Co4Sc5Si10 has a gap of 0 eV. It is a metal.

What is the gap of TiCo? It has none, as it is a metal.

SrCo2Al9 is a metal (Eg = 0 eV).

The gap of Lu2CoGa8 is 0 eV, as it is metallic.

CoLa3 is a metallic conductor, and has no gap.

For MnFeCoGe, the gap is zero.